For Li2ZnSiS4, the band gap is around 3.9 eV. Ir3Si5 is a semiconductor whose band gap is 1.2 eV. Er2Al3Si2 has no band gap: it is a metal. What is the band gap of OsSi? It is 0.34 eV.